Table 9. Band gap of some solids
Material	$E_g$ (eV)
Ba0.928Ca0.072Si2	1.17
CaC₆	0
Ca₂Cu₆P₅	0
calcium orthovanadate (Ca₃V₂O₈)	3.55
CaFeOS	1.43
CaNi₂As₂	0